Sr2InO3CuS is a semiconductor. Its band gap is about 2.29 eV. Consider KSrPS4, which has a band gap of 3.92 eV. For Sr2CuO3, Eg = 1.5 eV. SrSi6N8 (Eg = 3.6 eV) is a wide-gap material.